Ba₂ZnTeO₆ is a wide-gap material. Its band gap is about 3.52 eV.

Take the band gap of Tl₂SnTe₅ to be around 0.25 eV.

Sc₆RhTe₂ is a metal (E_g = 0 eV).

Indium sesquitelluride's band gap is 1.0 eV.

The band gap of Li₂TeS₃ is around 1.95 eV.

Take the band gap of Pr₂TeO₆ to be 3.7 eV.

AgTe is a semiconductor. Its band gap is 0.73 eV.

It takes about 4.05 eV to lift an electron across the band gap of Sr2Ni0.2Zn0.8TeO6.

CsInTe₂ exhibits a band gap of approximately 2.16 eV.

For Ge₃₀P₁₆Te₈, the band gap is about 0.62 eV.